What is the bandgap of GeI2? It is 2.59 eV.

Pb3.0SBr1.2I2.8 is a semiconductor with a bandgap of 2.26 eV.

The bandgap of Cs2TeI6 is approximately 1.5 eV.

For AgH3C4IN, E_g = 2.92 eV.